According to lab measurements, YbMn2O5 (Pbam) has a unit cell of a = 7.195 Å, b = 8.424 Å, c = 5.657 Å, 10.71 Å³ per atom.